| Material | Band gap (eV) |
|---|---|
| tetratitanium heptoxide (Ti4O7) | 0.25 |
| PrTi2Al20 | 0 |
| Sr2Ti0.6Mn0.4O4 | 1.8 |
| LiCu3TiS4 | 2.23 |